CuGa0.75In0.25Se2
Energy gap: 1.46 eV

titanium(IV) selenide
Energy gap: 0.08 eV

LaFS0.51Se0.49
Energy gap: 2.35 eV

PbTe0.55Se0.35S0.1
Energy gap: 0.32 eV

Cu2BaSiSe4
Energy gap: 2.62 eV

Na8Mn2(Ge2Se6)2
Energy gap: 1.95 eV

CdTl2SnSe4
Energy gap: 1.39 eV

tantalum triselenide
Energy gap: 0 eV

mercury chromium selenide
Energy gap: 0.84 eV

AgAlP2Se6
Energy gap: 2.42 eV